BiI0.3Br0.7 and Cs2SnI3Br3 have band gaps of 0.2 and 1.43 eV, respectively.

Cs3Bi0.96Sb1.04Br9 has a 2.47 eV band gap.

Rb2SnBr5.5I0.5 is a semiconductor. Its band gap is around 2.29 eV.

The band gap in SnBr2 amounts to 3.4 eV.

How wide is the band gap in Mo6S3Br6? It's around 1.64 eV.

HgIBr is a semiconductor with a band gap of 2.7 eV.

The band gap of Cu6PS5Br is around 2.2 eV.

The accepted value for the band gap of CsCuBr3 is 1.8 eV.

CsSnIBr2 has a 1.65 eV band gap.